Cu3LiSn2O6 is a semiconductor. Its band gap is 2.2 eV. NaAl(MoO4)2 has a wider band gap (4.5 eV) than magnesium tungstate (4.06 eV). Sr2TaInO6 is a wide-gap material. Its band gap is around 3.84 eV. The band gap of terbium chromite (TbCrO3) (3.27 eV) is narrower than that of Ca3Ti2O7 (3.94 eV). KGd(WO4)2 has a band gap of 4.3 eV. Li2CuMo2O8 has a 1.54 eV band gap. The accepted value for the band gap of lithium gallium oxide is around 5.6 eV. Mg3Al2Si3O12 has a band gap of approximately 8.7 eV.